What is the band gap of YbIn₅Co? It has none, as it is a metal.

InPd has no band gap: it is a metal.